Band gap
- Cu6Ge6O18: 3.47 eV
- Cu2ZnSiTe4: 1.47 eV
- Cu2Sn3S7: 0.93 eV
- Cu3Pt: 0 eV
- KCu3S2: 1.46 eV
- Cu2CeSe3: 0.22 eV